It takes approximately 1.02 eV to lift an electron across the band gap of Cs2TiI6.

TiN has no band gap: it is a metal.

TiNi2Sn is a metallic conductor, and has no band gap.

Consider Bi12TiO20, which has a band gap of 3.1 eV.

MgTi2O5 has a band gap of 3.6 eV.

TiSi is a metal, with no band gap.

Bi4Ti3O12 has a band gap of 3.1 eV.

La2Ti2O7 has a 3.8 eV band gap.

What is the band gap of TiTe2? It has none, as it is a metal.

For SnZr0.58Ti0.42Se3, the band gap is 0.78 eV.